SrPd2Ge2 is a metal, with no gap. The gap is 4.05 eV in Sr2Ni0.2Zn0.8TeO6, against 3.97 eV in Sr0.98Ba0.02SnO3. Another example is Sr2GaNbO6, with a gap of 3.8 eV.